Measured properties

In the laboratory, Fe0.56Ni0.44 (Fm-3m) shows an elastic constant C11 of 186 GPa.
According to lab measurements, Cs2AgBiBr6 (Fm-3m, by inelastic x-ray scattering, on a single crystal) has an elastic constant C11 of 44.5 GPa.
In the laboratory, Ta (Im-3m, 298 K) shows an elastic constant C11 of 266 GPa.
In the laboratory, Ta0.096W0.904 (Im-3m, 298 K) shows an elastic constant C11 of 498.1 GPa.
In the laboratory, NaF (Fm-3m, 300 K) shows an elastic constant C11 of 96.3 GPa.
According to lab measurements, VN (Fm-3m, film) has an elastic constant C11 of 533 GPa.
According to lab measurements, Mg2SiO4 (Fd-3m) has an elastic constant C11 of 327 GPa.
According to lab measurements, Ni3Fe (Pm-3m) has an elastic constant C11 of 250.8 GPa.
According to lab measurements, NaI (Fm-3m, at 300 K, on a single crystal) has an elastic constant C11 of 30.1 GPa.
According to lab measurements, FePd3 (Pm-3m, L12 ordered (Cu3Au type), 80 K) has an elastic constant C11 of 206 GPa.
According to lab measurements, MgCO3 (R-3c) has an elastic constant C11 of 262 GPa.
In the laboratory, BAs (F-43m, 295 K) shows an elastic constant C11 of 291 GPa.
In the laboratory, NiF2 (P42/mnm, 300 K) shows an elastic constant C11 of 145 GPa.
According to lab measurements, AlGaAs2 (F-43m) has an elastic constant C11 of 118.9 GPa.
In the laboratory, Mo3Sb7 (Im-3m, cubic, 300 K) shows an elastic constant C11 of 172 GPa.
According to lab measurements, Li2O (Fm-3m, 300 K) has an elastic constant C11 of 202 GPa.